Reported measurements

GaN (P63mc, film): Length of the basal (off-axis) Sc-N bonds in wurtzite ScxGa1-xN at x = 0.035, longer than the 1.947 A of the same Ga-N bonds in pure GaN by measurement -> value 2.043 A
Ba(NiAs)2 (I4/mmm, 192 K): Lattice constant a (the value itself, not a change) of tetragonal I4/mmm BaNi2As2 under a hydrostatic pressure of 0.21 GPa at 192 K by measurement -> value 4.1275 A
Nb3Sn (Pm-3n, polycrystal): Distance from a Ta dopant on the Nb site to its 4 Sn neighbours, in Nb3Sn with 3.52 at.% Ta and 23.4 at.% Sn (Nb-Sn in undoped Nb3Sn by the same method: 2.948 Å) by measurement -> value 2.95 A
MgTe (P63mc, film): Cubic lattice constant of MgTe in the zinc-blende structure (instead of wurtzite); the constant itself (uncertainty 0.005 A), not a difference by measurement -> value 6.42 A
MnPd3 (I4/mmm, powder, 70 K): Lattice constant c (16-atom cell, four pseudocubic cells long) of MnPd3 in its collinear antiferromagnetic state at 70 K by measurement -> value 15.586 A
V2O3 (R-3c): V-V distance across the shared octahedral edge lying in the monoclinic a-c plane in the antiferromagnetic insulating state (below about 155 K), lengthened from 2.882 A in the paramagnetic corundum metal by measurement -> value 2.987 A
Ag2Te (P21/c, powder): Lattice constant c of the P21/c cell (beta 123.79 degrees) under 1.2 GPa of hydrostatic compression by measurement -> value 8.96 A
WO3 (P21/c): Measured lattice constant a of the tetragonal P4/ncc phase of WO3, at high temperature (the phase exists at about 800-900 degC) by measurement -> value 5.27 A
GaP (F-43m, nanostructure): Hexagonal lattice constant c (two bilayers) of GaP in the wurtzite structure instead of zinc blende (the value itself, +/- 0.015; the zinc-blende part of the same wires has cubic a = 5.448 A) by measurement -> value 6.34 A
Ca2N (R-3m, powder, 295 K): Lattice constant a (hexagonal axes) of layered R-3m Ca2N compressed to 0.8 GPa at room temperature (the value itself, not a change) by measurement -> value 3.6 A
Na3PS4 (P-421c, powder, 295 K): Sb–S bond length in the SbS4 tetrahedra at room temperature when all the P of tetragonal Na3PS4 is replaced by Sb (x = 1, Na3SbS4) by measurement -> value 2.3619 A
BaCoSO (Cmcm, powder, 3.5 K): Length of the magnetic cell along the Cmcm a axis (twice the lattice constant a) at 3.5 K in the antiferromagnetic state with propagation vector (1/2,0,0) by measurement -> value 7.9477 A
W2C (P-31m): Lattice constant b of the metastable orthorhombic (zeta-Fe2N type, Pbcn) form of W2C at room temperature; b is about twice a of the hexagonal tungsten sublattice by measurement -> value 6.017 A
Bi2TeSe2 (R-3m, powder): lattice constant c (hexagonal axes) of the R-3m phase compressed to 10.7 GPa, where the C2/m phase has begun to form (29.1356 A at 0.4 GPa) by measurement -> value 27.421 A
BaTiO3 (Pm-3m, powder, 300 K): Distance from Zr on the Ti site to the Ti atoms of adjacent octahedra in cubic BaTi0.75Zr0.25O3 at 300 K (the same at 30% and 35% Zr) by measurement -> value 4.07 A
CaSi2 (R-3m): Lattice constant a of the trigonal P-3m1 phase that R-3m CaSi2 turns into under pressure, measured at 12.8 GPa (the six-layer R-3m form has a = 3.85 A at ambient pressure) by measurement -> value 3.7668 A
AlB2 (P6/mmm, powder, 16 K): Al-B bond length at 16 K in the (0001) AlB2/MgB2 superlattice with one Al plane alternating with one Mg plane (n = 1, ordered MgAlB4) by measurement -> value 2.39 A
Sn4Pd (Ccce, powder, Ccca setting, 295 K): Lattice constant b along the layer-stacking axis (the long axis, Ccca setting) under a hydrostatic pressure of 44.5 GPa, not biaxial strain; it shrinks from 11.417 Å at 0.5 GPa by measurement -> value 10.337 A
Ni (Fm-3m): Mo-Ni nearest-neighbour bond length around substitutional Mo in fcc Ni with 2 at.% Mo; longer than the Ni-Ni distance of pure Ni, so the first shell relaxes outward by measurement -> value 2.51 A
CdAl2S4 (I-4, powder, 300 K): Lattice constant a under 9.9 GPa of hydrostatic pressure, down from 5.541 Å at 1 atm by measurement -> value 5.252 A
Sr3Ti2O7 (I4/mmm, powder): Mean metal-oxygen bond length in the octahedron of the shared Ti/Co site, with half of the Ti replaced by Co (oxygen-deficient Sr3TiCoO6.62); an average over Ti and Co, against 1.9384 A for Ti-O in undoped Sr3Ti2O7 in the same study by measurement -> value 1.9229 A
BaO2 (I4/mmm, powder, 295 K): Lattice constant c of tetragonal BaO2 under a pressure of 6.8 GPa (6.8476 Å at ambient pressure in the same work) by measurement -> value 6.7287 A
YVO4 (I41/amd, powder, 295 K): Lattice constant a at ambient conditions of metastable scheelite-type YVO4 (I41/a), recovered after compressing the zircon type (I41/amd) by measurement -> value 5.032 A
BaTiO3 (P63/mmc, 6-layer polytype, powder, 300 K): First-shell Ni-O bond length of Ni on a Ti site (sites not resolved, mean Ni valence about 2.5) in hexagonal BaTiO3 doped with 3% Ni by measurement -> value 2.069 A
TiC (Fm-3m, film): Average relaxed cubic lattice constant of epitaxial TiN(001)/TiC0.5(001) superlattices with bilayer periods of 1.5 to 30 nm (the carbide layers are carbon-deficient) by measurement -> value 4.25 A
CdAs2 (I4122): Cd-P bond length when all the As of CdAs2 is replaced by P (x = 1) with the I4122 CdAs2 structure kept (alpha'-CdP2) by measurement -> value 2.6102 A
LaNiO2 (P4/mmm): Lattice constant c under a hydrostatic pressure of 0.3 GPa, the lowest pressure of the run (another fragment of the same crystal, on a laboratory diffractometer, had 3.3918 A at ambient pressure) by measurement -> value 3.36 A
Sb2Te (P-3m1, powder): Stacking-axis length c of Sb2Te-type Sb70Te30 with 5.0 at.% Sn, down from 17.618 A without Sn (the doped cell is slightly sheared and was refined in C2/m) by measurement -> value 17.509 A
YVO4 (I41/amd): Lattice constant c of scheelite-type YVO4 (I41/a), formed from the zircon type (I41/amd) by compression and retained on release of pressure by measurement -> value 11.24 A
C2H8N2 (P21/c, 296 K): Lattice constant a of 1,2-diaminoethane phase III (a pressure-frozen P21/c polymorph, Z=2, distinct from the ambient-pressure form) under 0.2 GPa at 296 K by measurement -> value 5.1 A
SiC (F-43m, 3-layer polytype, 295 K): Distance of near-substitutional Mn from the ideal Si site in as-implanted 3C-SiC (1e13 Mn per cm2), upper end of a rough, preliminary range of 0.05-0.20 A by measurement -> value 0.2 A
GaN (P63mc, film): Length of the basal (off-axis) Sc-N bonds in wurtzite ScxGa1-xN at x = 0.059, longer than the 1.947 A of the same Ga-N bonds in pure GaN by measurement -> value 2.05 A